With a band gap of 5.6 eV, yttrium(III) oxide (Y₂O₃) is an insulator. $E_g$(manganese monoxide (MnO)) = 3.6 eV. The band gap in ytterbium orthoaluminate amounts to about 5.0 eV. LiNb0.75Ta0.25O3 is a wide-gap material. Its band gap is 4.1 eV.